Values from experiment

## Ne (Fm-3m)
Measured results
volume change on melting: 15.6 %